What is the band gap of W3Os? It has none, as it is a metal. Y3Os8B6 is a metal (Eg = 0 eV). For CeOs4P12, Eg = 0.3 eV. IrOs3 is a metal (Eg = 0 eV). SrOs4Sb12 is a metal (Eg = 0 eV). Os2Lu has no band gap: it is a metal. The band gap of Ti3GaO is 0 eV, as it is metallic. Take the band gap of CuAl0.75Ga0.25O2 to be 3.17 eV. KV3O8 is known to have a band gap of 1.91 eV. BiOI (Eg = 1.79 eV) is a semiconductor.